Band gap
- BaS: 3.8 eV
- C18H14N2O2S2: 2.46 eV
- Tl3AsS4: 1.8 eV
- Ca2SnS4: 2.32 eV
- PbS: 0.41 eV
- CsInSn2S6: 2.47 eV
- SnSe0.87S0.1I0.03: 0.93 eV
- S: 2.6 eV
- Sn2SbS1.5Se0.5I3: 1.55 eV
- HfS1.2Se0.8: 1.66 eV